Consider AgBi(PSe3)2, which has a band gap of 1.4 eV. Another example is Pb2GeSe4, with a band gap of about 1.42 eV.